Band gap
- NaTePO5: 3.83 eV
- Sr2CdTeO6: 3.8 eV